tin telluride (SnTe)
Forbidden gap: 0.18 eV

Sb1.97Cr0.03Te3
Forbidden gap: 0.17 eV

tetraindium tritelluride
Forbidden gap: 0.48 eV

Hg3Te2Cl2
Forbidden gap: 2.63 eV

samarium monotelluride (SmTe)
Forbidden gap: 0.63 eV

Cu3YTe3
Forbidden gap: 0.72 eV